Cobalt(II) chloride (CoCl2) has a band gap of about 3.35 eV. What is the band gap of U2Co3Si5? It has none, as it is a metal. Cobalt diantimonide and CoC2(SN)2 have band gaps of 0.17 and 3.2 eV, respectively.